Band gap
- Pb3Y: 0 eV
- Pt3Y7: 0 eV
- YRh3B: 0 eV
- yttrium iridate: 0.4 eV